| Crystal | Band gap (eV) |
|---|---|
| DyNbO4 | 4.93 |
| In2O3 | 2.8 |
| HoMnO3 | 1.35 |
| Bi4Ti3O12 | 3.1 |